Reported measurements

## FeSi (Pm-3m, powder, 295 to 1173 K): Volumetric thermal expansion coefficient of FeSi in the P2_13 (B20) structure rather than the CsCl type: the B20 phase's own value, not a difference, averaged above room temperature (data up to 1173 K)
Measured results
value: 4.85 1e-5 1/K

## MgO (Fm-3m, polycrystal): Thermal expansion coefficient (±0.8) of rock-salt MgO with 68% of the Mg replaced by Zn, measured under 4.4 GPa at high temperature (above the solid solution's formation, at most 1500 K). Positive means expansion on heating. The source calls it linear, but its size is that of a volume coefficient, as is the 4.07e-5 1/K it quotes for pure MgO
Measured results
value: 6.3 1e-5 1/K